Ba3ScInO5Cu2S2
Energy gap: 2.41 eV

BiOIO3
Energy gap: 3.2 eV

Ni3(PO4)2
Energy gap: 4.74 eV

Cd2GeO4
Energy gap: 3.15 eV